The bandgap is 3.27 eV for Ba₃Sc₂Cu₂S₂O₅, 2.15 eV for LiVCuO₄, 0 eV for YbCu₂Si₂, 1.3 eV for KHfCuSe₃, 1.74 eV for Cu₂EuGeSe₄, 3.12 eV for Ba₂SrSc₂Cu₂S₂O₅, 1.75 eV for CuBi₂O₄, 1.45 eV for Cu2CdGeS0.8Se3.2, 1.2 eV for Cu₂Se and 3.2 eV for Cu₂PHO₅.